TlTaS₃ is characterized by an energy gap of about 0.78 eV. CsNdTa₂O₇ is characterized by an energy gap of approximately 4.4 eV. What is the energy gap of PbTaSe₂? It has none, as it is a metal. PbTa₂V₂O₁₁ has a 2.24 eV energy gap. FeTa₃S₆ is a metal, with no energy gap. NiTa₃S₆ has no energy gap: it is a metal.